Some typical values of the gap are 0 eV for AlNb2, 9.0 eV for Al2O3 (sapphire), 6.0 eV for Ca3Al2Ge3O12, 0 eV for Mn2Al3, 0 eV for Zr3Al3C5, 2.2 eV for Al0.66In1.34Se3, 0 eV for ZrAl3, 0 eV for ThNi2Al3, 0 eV for V5Al8 and 4.39 eV for CuAlCl4.